| Crystal | Eg (eV) |
|---|---|
| PbS | 0.41 |
| Ag1.5Cu1.5PS4 | 2.37 |
| K2Hg3Sn2S8 | 2.4 |
| ZrS3 | 2.1 |
| Pb2P2S6 | 2.57 |
| Cu(NCS)2 | 1.3 |